The bandgap is 0.88 eV for Cu3YSe3, 3.5 eV for Y2Mo4O15, 4.7 eV for Y2O2S, 0 eV for YSe, 0.32 eV for Y4Ti(SeO)4 and 0 eV for Y2AlGe3.